Table 2. Band gap of some solids
Material	$E_g$ (eV)
platinous sulfide (PtS)	0.64
Li2SrGeS4	3.75
CsInSnS4	2.92
CsGaS3	2.78
KBiP2S6	2.3
Lu2SO2	4.48